For TlFeTe2, the forbidden gap is around 0.42 eV.

LaFe4As12 is metallic, so its forbidden gap is 0 eV.

Na2FeH4C5(N2O)3 is a semiconductor whose forbidden gap is approximately 2.45 eV.

The forbidden gap of YFe4P12 is 0 eV, as it is metallic.

What is the forbidden gap of Fe2Mo3O8? It is 1.0 eV.

For Tm2Fe3Si5, the forbidden gap is zero.

The forbidden gap of TaFe2 is 0 eV, as it is metallic.

With a forbidden gap of 0.1 eV, FeS is a narrow-gap material.

LuFeO3 is a semiconductor with a forbidden gap of around 2.06 eV.

Another example is Ca2FeOsO6, with a forbidden gap of about 1.2 eV.